What is the gap of RbH3(SeO3)2? It is 4.84 eV.

YH3 ($E_g$ = 2.45 eV) is a semiconductor.

How wide is the gap in C3H7NO2S? It's 4.68 eV.

CeRuSiH is metallic, so its gap is 0 eV.

How wide is the gap in Ba1.764H2.529I? It's 3.1 eV.

Mn3As2H26S8N10 is a semiconductor with a gap of 2.46 eV.

Ca5Bi2(NH)2 is a semiconductor whose gap is 0.94 eV.

U3F12(H2O)'s gap is 3.8 eV.

What is the gap of LaH3? It is 1.87 eV.

BaTeH2(OF2)2 has a 5.9 eV gap.